The accepted value for the band gap of K2BaP2S6 is about 4.1 eV.

For SrTi(PO4)2, Eg = 3.6 eV.

Molybdenum diphosphide (MoP2) is a metal (Eg = 0 eV).

Manganese thiophosphate is a semiconductor whose band gap is approximately 3.0 eV.

The valence and conduction bands of LaMnPO are separated by 1.0 eV.

Palladium phosphide sulfide (PdPS)'s band gap is 1.4 eV.